silver monobromide (AgBr)
Gap: 2.6 eV

RbSn₂Br₅
Gap: 3.08 eV

Rb₃Bi₂Br₉
Gap: 2.62 eV

niobium(V) bromide (NbBr₅)
Gap: 2.0 eV

Cs3Bi2Br4.48Cl4.52
Gap: 2.78 eV

Rb₂ZrCl₄Br₂
Gap: 3.78 eV

B4.3C
Gap: 2.09 eV

chrome carbide
Gap: 0 eV

ytterbium nickel borocarbide
Gap: 0 eV

disilver carbonate (Ag₂CO₃)
Gap: 2.5 eV